| Crystal | Bandgap (eV) |
|---|---|
| UIr₂Si₂ | 0 |
| La₂CoIrO₆ | 0.26 |
| IrSn₂ | 0 |
| Ir₂Lu | 0 |
| Ir₃Si₅ | 1.2 |
| Ir₂Ga₉ | 0 |
| K₂Ag₂SnSe₄ | 1.8 |
| K₂Cd(SeO₃)₂ | 4.77 |
| KCaF₃ | 10.86 |
| KSbS₂ | 1.67 |